TiO2 (P42/mnm, in the basal plane): Activation energy for diffusion of interstitial hydrogen in rutile perpendicular to the c axis (positive barrier), measured at elevated temperatures up to 700 C; not a formation energy by measurement -> value 1.28 eV
InCuSe2 (I-42d): Activation energy for lattice diffusion of dilute Na (3-6e18 cm-3) in slightly Cu-poor CuInSe2 (Cu/In = 0.93), from two temperatures only (420 and 480 degC); attributed to interstitial Na moving between Cu sites, not to Na on In sites by measurement -> value 0.69 eV
BaBrF (P4/nmm, 10 K): Peak photon energy of the optical absorption band, inside the band gap, of the F(F-) centre (a fluorine vacancy holding one electron, neutral) in BaFBr, for light polarised perpendicular to c, at 10 K by measurement -> value 2.65 eV
PbSe (Fm-3m, powder): Bowing parameter b of the room-temperature direct band gap of PbSe1-xTex over x = 0 to 1, defined by Eg = (1-x)Eg(PbSe) + x Eg(PbTe) - b x(1-x); negative means the alloy's gap lies above the straight line between PbSe and PbTe (uncertainty 0.011 eV) by measurement -> value -0.052 eV
AlN (P63mc, film, 295 K): Upper bound on the band gap of AlN with 5% of Al replaced by In: the gap has dropped below this value, from 5.936 eV taken for pure AlN in the same work by measurement -> value 5.2 eV
WS2 (P63/mmc, film, 2 layers, 100 K): Band gap of one WS2 monolayer stacked on one WSe2 monolayer (a single twisted two-layer sheet, not a periodic superlattice), from the WSe2 K valence maximum to the WS2 K conduction minimum (type II), at a gate-induced electron density of 6.4e12 cm-2 by measurement -> value 1.58 eV
Se (P3121): Centre photon energy of the higher of two deep (below-gap) luminescence bands from the As defect in trigonal Se doped with 1-150 ppm As; undoped crystals instead show a broad defect band near 0.72 eV by measurement -> value 0.8 eV
Si3N4 (I-43d, powder, 8 K): Fundamental band gap of Si3N4 in the spinel structure (gamma phase, Fd-3m); the value of the end phase itself, not a difference from I-43d by measurement -> value 5.05 eV
TiN (Fm-3m, film): N 1s core-level binding energy of N atoms next to one Ti vacancy in Ti-deficient TiN1.18; lower than the 397.187 eV of N atoms with no neighbouring vacancy in the same film (a core level, not a band gap) by measurement -> value 396.5 eV
Si (Fd-3m): Depth below the conduction band edge (Ec minus level, positive into the gap) of the shallower of two deep levels assigned to isolated substitutional Ir in n-type Si, dilute limit by measurement -> value 0.28 eV
KZnF3 (Pm-3m): Photon energy of the zero-phonon emission line (3Γ1u excited 6s6p level to 1Γ1g ground level) of isolated Tl+ ions replacing K+ in KZnF3, below 20 K; dilute doping, amount not stated. It is a transition within the dopant, not the host's band gap or a shift of it by measurement -> value 5.723 eV
CaF2 (Fm-3m): Activation energy for reorientation of the tetragonal centre (Gd3+ on a Ca site paired with an interstitial F-) in Gd-doped CaF2 by measurement -> value 0.396 eV
LaSn3 (Pm-3m, polycrystal): Activation enthalpy for jumps of dilute 111Cd tracer atoms on the Sn sublattice of LaSn3 at its Sn-rich phase boundary, attributed to Sn vacancies (±0.05 eV). It is an Arrhenius barrier for vacancy-mediated impurity diffusion, not the Sn-vacancy formation energy alone by measurement -> value 1.29 eV
GaP (F-43m): Second acceptor level (-/2-, Fe2+/Fe+) of dilute Fe in GaP, approximate height above the valence-band top (just under the conduction band) by measurement -> value 2.25 eV
PbS (Fm-3m, nanostructure, 78 K): Energy of the weak Bi-induced sub-gap absorption feature below the first exciton (positive = below it) in PbS quantum dots doped during synthesis with 4% Bi:Pb in the precursor (about 1.4 times that by ICP-OES), at 78 K, approximate by measurement -> value 0.35 eV
GaAs (F-43m): Photon energy of the below-gap photoluminescence band assigned to the intracentre (d-d) emission of dilute V3+ in GaAs by measurement -> value 0.72 eV
MnO (R-3m): Approximate enthalpy of solution of oxygen in Mn-deficient MnO at small departures from stoichiometry, where the added oxygen creates Mn vacancies (negative means oxygen uptake, and so vacancy creation, is exothermic); measured at 1000-1500 C, where rock-salt MnO is cubic and paramagnetic by measurement -> value -0.3 eV
MgSiO3 (Pnma): Activation energy (positive barrier, ±0.2 eV) of extrinsic oxygen-ion conduction by oxygen vacancies in Na-doped MgSiO3 perovskite, at 24 GPa and about 1300-1800 K; a barrier to vacancy motion, not a vacancy formation energy by measurement -> value 1.4 eV
SiC (P63mc, 6-layer polytype): Shallower of the two acceptor levels of dilute Be in 6H-SiC, as its height above the valence band top (positive = into the gap), from the Hall effect by measurement -> value 0.42 eV
TiO (C2/m, polycrystal, 295 K): Threshold energy to knock a Ti atom off its site, leaving a Ti vacancy, in ordered monoclinic TiO (Ti5O5) under electron irradiation at room temperature: lower end of the measured 6.0-7.5 eV bracket (a kinetic displacement threshold, not a vacancy formation energy) by measurement -> value 6 eV
SnTe (Fm-3m): Binding energy (positive below the Fermi level) of the main Mn 3d peak in the valence band of Sn0.9Mn0.1Te; the peak is absent in undoped SnTe by measurement -> value 4 eV
GaN (P63mc, film): Approximate photon energy of the sub-gap photoluminescence band attributed (as most likely) to Cu in GaN doped with 2e16 to 5e17 Cu per cm3, where Cu acts as a deep acceptor; an impurity emission, not the band gap by measurement -> value 2.4 eV
GaSe (R3m, nanostructure, 8 layers): Depth below the conduction band minimum (positive = into the gap) of the deep acceptor level assigned to Si on the Se site, in 8-layer GaSe with about 1e20 Si per cm3; measured by DLTS, with the site assigned by comparison with DFT by measurement -> value 0.88 eV
InSe (P63/mmc): Deep acceptor level in Zn-doped InSe (0.05 to 0.5 at.% Zn in the melt), as energy above the valence band maximum; ascribed to interlayer Zn defects or complexes rather than substitutional Zn by measurement -> value 0.6 eV